Li₂CdSiS₄ (E_g = 3.76 eV) is a wide-gap material. The band gap of ScRuSi is 0 eV, as it is metallic. The conduction band of SrSi₆N₈ lies around 3.6 eV above its valence band. E_g(cadmium silicon diphosphide (CdSiP₂)) = 2.2 eV. Dimagnesium silicide (Mg₂Si) is a semiconductor whose band gap is approximately 0.78 eV. Ir₄Sc₅Si₁₀ is a metallic conductor, and has no band gap.